Some typical values of the band gap are 4.5 eV for BaZr0.8Sn0.2O3, 0 eV for GeIrZr, 0.1 eV for ZrI2, 0 eV for ZrRuAs, 1.44 eV for RbCuZrS3 and 0.07 eV for ZrTe5.